formula & method & NQR frequency [MHz] \\
\hline
CeFeAsO (P4/nmm, for ⁷⁵As, for As) & experiment & 9.9 \\